Beryllium aluminium silicate is an insulator with a band gap of 8.9 eV. Dysprosia exhibits a band gap of 5.0 eV. For YMn2O5, $E_g$ = 1.21 eV. Sr2ScO3CuS is known to have a band gap of 3.17 eV. Another example is La5Cu6O4S7, with a band gap of about 2.0 eV. PtCoO2 is metallic, so its band gap is 0 eV.